Table 8. Gap of some solids
Material	E_g (eV)
InP	1.35
AgBi(PS₃)₂	1.7
CuPS₃	2.2
Tl₃PS₄	2.2
KSrPS₄	3.92
Cs₆Sn₂Se₄(PSe₅)₂	2.09